The valence and conduction bands of Ag0.5Ga0.5Ge0.5Se2 are separated by around 1.86 eV.

Ba₂GdInSe₅ has a 2.24 eV bandgap.

For Ga2Se1.2Te1.8, E_g = 1.3 eV.

For Ga2.5As1.5Se1.5, the bandgap is 1.6 eV.